## Bi2.92Pb0.02Te1.01Se1.73S0.32 (P-3m1, load 0.098 N)
Measured results
Vickers hardness: 0.981 GPa

## Ta0.9465Re0.0535 (Im-3m)
Measured results
Vickers hardness: 2.59 GPa

## AgCuS (Cmc21, load 0.98 N)
Measured results
Vickers hardness: 0.294 GPa

## CrB4 (Pnnm)
Measured results
Vickers hardness: 23.3 GPa

## Fe2MoB4 (Immm, polycrystal, load 0.98 N)
Measured results
Vickers hardness: 19.6 GPa

## W0.583Mo0.417 (Im-3m, load 9.81 N, 300 K)
Measured results
Vickers hardness: 2.81 GPa

## Si3N4 (P31c, (11-20) face, load 0.98 N)
Measured results
Vickers hardness: 36 GPa

## Ti2AlC (P63/mmc)
Measured results
Vickers hardness: 5.5 GPa

## Zr0.942Y0.058O1.971 (P42/nmc, load 98 N)
Measured results
Vickers hardness: 13.82 GPa

## Fe3CoNi (Im-3m, load 0.98 N)
Measured results
Vickers hardness: 2.81 GPa

## Ti2Co (Fd-3m, load 9.8 N)
Measured results
Vickers hardness: 6.7 GPa

## Mn2.15Ir5B2 (P4/mbm)
Measured results
Vickers hardness: 6.42 GPa

## AuSn4 (Aea2)
Measured results
Vickers hardness: 0.63 GPa

## Cr2O3 (R-3c, polycrystal, 98% dense)
Measured results
Vickers hardness: 24.1 GPa

## B2O3 (Cmc21, polycrystal)
Measured results
Vickers hardness: 16 GPa

## Nb2SnC (P63/mmc)
Measured results
Vickers hardness: 3.8 GPa

## MgZn2 (P63/mmc, polycrystal, load 0.245 N)
Measured results
Vickers hardness: 3.17 GPa

## Re3B (Cmcm)
Measured results
Vickers hardness: 16.6 GPa

## TaNO (P21/c, polycrystal)
Measured results
Vickers hardness: 16.8 GPa

## Ta (Im-3m)
Measured results
Vickers hardness: 0.932 GPa

## BaZrO3 (Pm-3m, polycrystal, 97% dense, load 2 N)
Measured results
Vickers hardness: 8.51 GPa

## Hf2Ge (I4/mcm, polycrystal)
Measured results
Vickers hardness: 9.8 GPa

## SrErCuS3 (Cmcm, polycrystal)
Measured results
Vickers hardness: 3.2 GPa

## Ag3SbS3 (R3c, load 0.49 N)
Measured results
Vickers hardness: 1.41 GPa

## TaC0.93 (Fm-3m, 99.3% dense, load 98 N)
Measured results
Vickers hardness: 14.6 GPa

## Yb4Hf3O12 (R-3, polycrystal, load 10 N)
Measured results
Vickers hardness: 12.8 GPa

## Ti5Si3 (P63/mcm)
Measured results
Vickers hardness: 11.3 GPa

## Fe2.96Mn0.04P (I-4, load 4.9 N)
Measured results
Vickers hardness: 8.73 GPa

## HfMoNbTaW (Im-3m, load 49 N)
Measured results
Vickers hardness: 5.6 GPa

## AlFeMnB2 (Cmmm, load 1.96 N)
Measured results
Vickers hardness: 10.6 GPa

## Y2Ni17 (P63/mmc, polycrystal, load 1.96 N)
Measured results
Vickers hardness: 5.33 GPa

## Fe2.96Mn0.04P (I-4, load 4.9 N)
Measured results
Vickers hardness: 9.8 GPa